Ca2Cu6P5 has a band gap of 0 eV. It is a metal. The band gap of BaScCuS3 is approximately 2.06 eV.